CdCr2Se4 (Eg = 1.3 eV) is a semiconductor.

Cd4SiS6 is a semiconductor with a band gap of 2.75 eV.

With a band gap of around 3.61 eV, SrCdSiS4 is a wide-gap material.

Cu2CdGeS4 is characterized by a band gap of 2.05 eV.

What is the band gap of CdBr2? It is 4.5 eV.

Cd2P3Cl is characterized by a band gap of approximately 1.87 eV.